| Compound | Eg (eV) |
|---|---|
| CuAlBr3Cl | 4.39 |
| stannous bromide (SnBr2) | 3.4 |
| RbPb2Cl2Br3 | 3.62 |
| CsSnCl2.7Br0.3 | 2.71 |
| Pb3.0SBr1.2I2.8 | 2.26 |
| RbSn2Br5 | 3.08 |